Reported measurements

| formula | highest zone-centre phonon [cm⁻¹], experimental |
|---|---|
| CoSi (P213, B20 cubic, 40 K) | 423.4 |
| Li3PO4 (Pnma, powder) | 1153 |
| BN (F-43m, zinc blende) | 1055 |
| In0.07Ga0.93N (F-43m, 300 K) | 545 |
| AgTe4Au (P2/c, 300 K) | 158 |
| Tb2O3 (Ia-3, C-type cubic bixbyite) | 576.4 |
| Tl3VSe4 (I-43m, 300 K) | 365.9 |
| SrMoO4 (I41/a, powder) | 887 |
| CuGeO3 (Pmma, orthorhombic, non-dimerized) | 890.9 |
| LiF (Fm-3m) | 305.2 |
| WS1.64Se0.36 (P63/mmc, few layer, 2 layers, bilayer TMD alloy) | 413 |
| Ga0.9Fe1.1O3 (Pna21, orthorhombic Pc21n, 300 K) | 759 |
| SmScO3 (Pnma, 295 K) | 665 |
| SnS2 (P-3m1) | 339 |
| Ge0.875Sn0.125 (Fd-3m, diamond cubic, biaxially strained, 300 K) | 291.1 |
| MnSi (P213, B20 cubic, 40 K) | 450.9 |